composition & method & unit cell \\
\hline
Na2PdN4O12 (P21/c) & experiment & 13.06 Å³ per atom \\
Cs3Bi2Br9 (P-3m1, powder, layered vacancy-ordered triple perovskite) & experiment & a = 7.985 Å \\